Experiments find that Zn3(PS4)2 (P-4n2, optical) has a band gap of 3.1 eV.
Experiments find that CoCr2O4 (Fd-3m, nanostructure, UV-vis absorption) has a band gap of 3.1 eV.